| Compound | Eg (eV) |
|---|---|
| ScMo6S8 | 0 |
| ScRh2 | 0 |
| ScV0.3P0.7O4 | 3.94 |
| TlGaSe2 | 1.93 |
| CuGa0.75In0.25Se2 | 1.46 |
| Li2BaGeSe4 | 2.4 |